K2V3O8 is characterized by a band gap of 0.5 eV.

Ti0.9532V0.0468O2's band gap is 3.12 eV.

Mg3(VO4)2 has a wider band gap (3.85 eV) than Pb2V3Se5O18 (3.14 eV).

Vanadia (E_g = 2.24 eV) is a semiconductor.

Vanadium aluminium carbide is a metal, with no band gap.

How wide is the band gap in Ti0.875V0.125O2? It's about 2.59 eV.

How wide is the band gap in lanthanum orthovanadate (LaVO4)? It's approximately 3.5 eV.

The band gap of ErV2BiO8 is around 2.63 eV.

Al10V is metallic, so its band gap is 0 eV.